| Crystal | Eg (eV) |
|---|---|
| LaHfO₂N | 3.35 |
| CuTaN₂ | 1.5 |
| Cu₃N | 1.75 |
| Al₅C₃N | 2.2 |
| BaSi₂O₂N₂ | 6.6 |
| ZnGeN₂ | 3.3 |
| SrTaO₂N | 2.1 |
| NaNO₂ | 3.14 |
| BaZrN₂ | 1.97 |
| Cd₂NF | 2.48 |